Reported measurements

Experiment gives Pb0.6Sn0.4Te0.2Se0.8 (Fm-3m, subtracted, 295 K) a thermal conductivity of 0.56 W/(m K).

Experiments find that CuInTe2 (I-42d, 300 K) has a thermal conductivity of 5.4 W/(m K).

Experiments find that TlSe (I4/mcm, subtracted, 295 K) has a thermal conductivity of 0.62 W/(m K).

Experiment gives TiCoSb (F-43m, polycrystal, 300 K) a thermal conductivity of 24 W/(m K).

Experiment gives TlAgTe (Pnma, 295 K) a thermal conductivity of 0.26 W/(m K).

Experiment gives Cd(InTe2)2 (I-4, 300 K) a thermal conductivity of 1.2 W/(m K).

Experiments find that Yb0.94Fe4Sb12.07 (Im-3, 97% dense, subtracted, 300 K) has a thermal conductivity of 1.2 W/(m K).